The bandgap is 0 eV for TiSi2, 6.6 eV for Lu2SiO5, 0 eV for SiMo3, 2.1 eV for Tl2SiSe3, 2.36 eV for EuCu2SiS4, 0.71 eV for Mg2Ge0.8Si0.2, 2.3 eV for Os2Si3, 2.56 eV for Ce6Si4S17, 6.89 eV for Ba1.9Eu0.1MgSi2O7 and 0 eV for V5Si3.